The valence and conduction bands of AgGaGeS4 are separated by approximately 2.8 eV.

MnGa2S4 possesses an energy gap of around 3.47 eV.

NaIn5S8 is characterized by an energy gap of approximately 2.4 eV.

Li2In2GeS6 has a 3.45 eV energy gap.